| Crystal | $E_g$ (eV) |
|---|---|
| thulium (Tm) | 0 |
| thulium(II) telluride (TmTe) | 0.3 |
| ZnTm2S4 | 3.6 |
| thulium orthochromite (TmCrO3) | 3.29 |
| CsCdTmTe3 | 2.01 |
| Tm(FeGe)2 | 0 |